strontium gallate (SrGa2O4)
Band-gap energy: 4.7 eV

Sr2CrNbO6
Band-gap energy: 2.36 eV